The band gap is 2.5 eV for Cu2OSeO3 and 3.35 eV for zinc oxide (ZnO).